| composition | unit cell, measured |
|---|---|
| TaSb2 (C2/m, polycrystal, 295 K) | a = 10.222 Å, b = 3.645 Å, c = 8.291 Å |